{"formula": "Fe3C (Pnma, (Pnma setting): Change in the lattice constant c (Pnma setting, c about 4.52 Å) of cementite per wt% of Mn substituted for Fe, up to 4.85 wt% Mn; negative means contraction", "source": "measured", "value [Å per wt% Mn]": -0.0012397}